Experimental results

Fe1.815Al0.185O3 (R-3c, doped, corundum-type alpha-Fe2O3) by measurement -> unit cell c = 13.741 Å
GeH8C4O8 (P21/c) by measurement -> unit cell 9.22 Å³ per atom
VAgH2O4 (Pnma) by measurement -> unit cell a = 7.147 Å, b = 3.655 Å, c = 15.763 Å, 12.87 Å³ per atom
TiC (Fm-3m, ceramic, fcc rocksalt) by measurement -> unit cell a = 4.325 Å
H6C5O3 (P212121, 240 K) by measurement -> unit cell a = 5.41 Å, b = 7.52 Å, c = 13.18 Å, 9.58 Å³ per atom
Li4B4Al3O12Cl (F-43c, powder, cubic boracite) by measurement -> unit cell a = 12.969 Å
C24H12F6 (P-1, 293 K) by measurement -> unit cell a = 9.624 Å, b = 9.777 Å, c = 10.267 Å
Sr2CuO3 (Immm) by measurement -> unit cell a = 3.503 Å, b = 3.916 Å, c = 12.716 Å, 14.54 Å³ per atom
HoCr3B4O12 (C2/c, 300 K) by measurement -> unit cell 9.63 Å³ per atom
Na3SmMn3As3O15 (P63/m, 293 K) by measurement -> unit cell a = 11.081 Å, c = 6.02 Å, 12.80 Å³ per atom
BaTiO3 (P4mm) by measurement -> unit cell a = 4 Å, c = 4.017 Å, 12.85 Å³ per atom
HgC4N8H6S2 (P21/c, 293 K) by measurement -> unit cell 12.20 Å³ per atom